The valence and conduction bands of RbBiGeS₄ are separated by 2.23 eV.

Co₉S₈ has no band gap: it is a metal.

The band gap in GeV₄S₈ (F-43m) amounts to approximately 0.3 eV.

Another example is GeS0.15Se0.85, with a band gap of 1.21 eV.

E_g(CoSbS) = 0.69 eV.

Li₄GeS₄ (E_g = 4.13 eV) is a wide-gap material.

With a band gap of approximately 2.1 eV, ZnSc₂S₄ is a semiconductor.

The band gap in BiS₂ amounts to 1.1 eV.

In₆S₇'s band gap is 0.64 eV.

For CaAl₂S₄, E_g = 4.63 eV.